For LaOCuSe, the band gap is around 2.8 eV.

For K3Cu3Th2S7, the band gap is 2.49 eV.

Eg(CuIr2S4) = 0.15 eV.

The conduction band of Cu2WO4 lies about 1.97 eV above its valence band.

For CuI, the band gap is about 3.0 eV.

Cu2S (chalcocite)'s band gap is 1.2 eV.

The accepted value for the band gap of MgCu2O3 is about 1.0 eV.

BaCu2S2 possesses a band gap of 2.3 eV.

How wide is the band gap in Cu2Te? It's 1.04 eV.

Take the band gap of Cu0.8Ag0.2In5S8 to be approximately 1.34 eV.